Measured properties

[experimental] K7AgW4O16 (P63mc, 296 K): unit cell = a = 12.49 Å, c = 7.45 Å, 18.0 Å³ per atom
[experimental] NaZn2HSe2O7 (Pnma, 298 K): unit cell = a = 13.33 Å, b = 6.08 Å, c = 8.33 Å, 13.0 Å³ per atom
[experimental] Li2V6O15 (C2/m): unit cell = 11.6 Å³ per atom
[experimental] Zr0.2518Hf0.7482SiO4 (I41/amd): unit cell = a = 6.57 Å, c = 5.96 Å
[experimental] CoAsS (Pca21): unit cell = a = 5.58 Å, b = 5.59 Å, c = 5.58 Å, 14.5 Å³ per atom
[experimental] Li2GaAu (F-43m): unit cell = a = 6.19 Å
[experimental] Zr2Ni (I4/mcm): unit cell = a = 6.49 Å, c = 5.27 Å, 18.5 Å³ per atom
[experimental] Zn2NBr (Pna21, 293 K): unit cell = a = 6.22 Å, b = 7.65 Å, c = 6.09 Å
[experimental] N2H8PO3F (Pna21, 260 K): unit cell = a = 7.93 Å, b = 11.34 Å, c = 6.02 Å, 9.0 Å³ per atom
[experimental] CuMnSb (F-43m): unit cell = a = 6.09 Å
[experimental] PrCdPd (P-62m): unit cell = a = 7.66 Å, c = 4.03 Å, 22.8 Å³ per atom
[experimental] SrCo2As2 (I4/mmm, powder, tetragonal ThCr2Si2-type, 7 K): unit cell = c = 11.79 Å
[experimental] LiBF4 (P3121, 200 K): unit cell = a = 4.89 Å, c = 11 Å, 12.7 Å³ per atom
[experimental] Cd5B3O9F (Cm, 293 K): unit cell = 12.1 Å³ per atom
[experimental] LuH5Se2O8 (P212121, 293 K): unit cell = a = 6.47 Å, b = 6.85 Å, c = 16.24 Å, 11.2 Å³ per atom
[experimental] Ag2MgFeF7 (Imma, powder): unit cell = a = 7.31 Å, b = 10.34 Å, c = 7.7 Å
[experimental] C6H4CoO3 (P-1, 150 K): unit cell = 12.3 Å³ per atom
[experimental] CsK2ScP2O8 (P-3m1, 293 K): unit cell = a = 5.48 Å, c = 7.92 Å, 14.7 Å³ per atom
[experimental] TiBO3 (R-3c): unit cell = a = 4.67 Å, c = 14.95 Å, 9.4 Å³ per atom
[experimental] Sr2CoReO6 (I4/m): unit cell = a = 5.56 Å, c = 7.95 Å, 12.3 Å³ per atom
[experimental] Ce3Bi4Ni3 (I-43d, powder, cubic Y3Sb4Au3 type, 300 K): unit cell = a = 9.77 Å
[experimental] K2HgI4 (P31c): unit cell = a = 11.67 Å, c = 7.48 Å, 63.0 Å³ per atom
[experimental] Cu3(PO4)2 (P-1, powder): unit cell = a = 4.86 Å, b = 5.29 Å, c = 6.16 Å
[experimental] Mg2B2O5 (P21/c, 293 K): unit cell = 9.5 Å³ per atom
[experimental] Mn2FeGe (P63/mmc): unit cell = a = 5.25 Å, c = 4.27 Å
[experimental] Ge3Pb5O11 (P-6): unit cell = a = 10.19 Å, c = 10.64 Å, 16.8 Å³ per atom
[experimental] TlSb4F13 (I4/m): unit cell = a = 9.64 Å, c = 6.58 Å, 17.0 Å³ per atom
[experimental] UPd2Si2 (I4/mmm): unit cell = a = 4.1 Å
[experimental] CaIrO3 (Cmcm): unit cell = a = 3.14 Å, b = 9.86 Å, c = 7.29 Å
[experimental] PuO2 (Fm-3m, ceramic, fluorite): unit cell = a = 5.4 Å
[experimental] LiCuP3O9 (P212121): unit cell = a = 8.2 Å, b = 8.61 Å, c = 8.7 Å, 11.0 Å³ per atom
[experimental] HfPtSi (Pnma): unit cell = a = 6.54 Å, b = 3.88 Å, c = 7.5 Å